The conduction band of TmV2BiO8 lies about 2.61 eV above its valence band.

Thulium(III) sulfide (Tm2S3) is a semiconductor whose band gap is approximately 2.43 eV.